| Crystal | $E_g$ (eV) |
|---|---|
| MgY2S4 | 2.38 |
| CaMgZnN2 | 2.45 |